Si0.068Ge0.916Sn0.016 is a semiconductor whose forbidden gap is 0.71 eV.

The accepted value for the forbidden gap of Si0.046Ge0.945Sn0.009 is about 0.7 eV.

Copper manganese tin sulfide has a forbidden gap of 1.59 eV.

SnS0.3Se0.7 is a semiconductor with a forbidden gap of 0.91 eV.

ScPd2Sn has a forbidden gap of 0 eV. It is a metal.

SmInO3 has a 4.12 eV forbidden gap.

The forbidden gap in samarium niobate (SmNbO4) amounts to 4.95 eV.

Sm4Se3O4 has a forbidden gap of 1.9 eV.

Going from samarium ferrite to samarium(III) oxide (Sm2O3), the forbidden gap rises from 2.06 eV to 5.0 eV.